LaRuSi₃ is a metal (Eg = 0 eV).

For GdCo₉Si₄, the band gap is zero.

UCu₂Si₂ has a band gap of 0 eV. It is a metal.

Consider SiBiTe₃, which has a band gap of 0.25 eV.

Eg(ReSi₂) = 0.13 eV.

CaPtSi₃ has a band gap of 0 eV. It is a metal.